CrB is a metal ($E_g$ = 0 eV). CdCr2Se4 exhibits a bandgap of 1.3 eV. The accepted value for the bandgap of CrOCl is around 2.8 eV. CrBr3 possesses a bandgap of around 1.48 eV. LaCoGe3 is a metal ($E_g$ = 0 eV). CoS2 is a metallic conductor, and has no bandgap. For Co(SiP)3, $E_g$ = 1.46 eV. The bandgap of CeCo3B2 is 0 eV, as it is metallic. How wide is the bandgap in Li2Co(WO4)2? It's approximately 2.96 eV. Y2Co17 is a metal, with no bandgap.